The forbidden gap is 3.27 eV for Na2In2SiS6, 4.0 eV for sodium tantalate, 0 eV for NaAlSi, 3.97 eV for LiNb0.55Ta0.45O3, 0.38 eV for NbS3 (P21/m), 4.2 eV for magnesium niobate (MgNb2O6), 0 eV for PtNb, 3.2 eV for niobium dioxyfluoride, 2.08 eV for iron(II) niobate (FeNb2O6) and 3.7 eV for potassium triniobate (KNb3O8).